Some typical values of the bandgap are 3.3 eV for GaInO3, 2.83 eV for Zn0.76Ga0.24N0.24O0.76, 2.18 eV for AgGaO2 (β) and 1.35 eV for zinc gallium telluride (ZnGa2Te4).